The conduction band of PrO2 lies 2.0 eV above its valence band. Ca2PbO4 is known to have a band gap of 2.94 eV. YAl3(BO3)4 (E_g = 7.5 eV) is an insulator. BaTeO3 (P21/m) has a wider band gap (3.7 eV) than Bi2O2(BO2(OH)) (2.85 eV). Going from Bi2O3 (α) to BiGaTeO6, the band gap rises from 2.85 eV to 3.49 eV. Ta0.5Hf0.5N0.5O1.5 is a semiconductor. Its band gap is 2.27 eV. For Ni3TeO6, the band gap is approximately 2.6 eV. With a band gap of approximately 5.72 eV, DyOCl is an insulator.